The bandgap is 0.94 eV for copper cadmium tin selenide, 1.4 eV for KZrCuS₃, 1.94 eV for Cu2ZnSn0.5Ge0.5S4 and 0 eV for CeCu₃Al₂.